Reported measurements

WO2I2 (Immm, 100 K) by measurement -> unit cell a = 3.748 Å, b = 3.905 Å, c = 16.628 Å